For ErNi0.96Sb, the band gap is 0.1 eV.

For PdSbSe, the band gap is zero.

Sb1.97Cr0.03Te3 is a narrow-gap material. Its band gap is 0.17 eV.

The band gap in HoNiSb amounts to around 0.15 eV.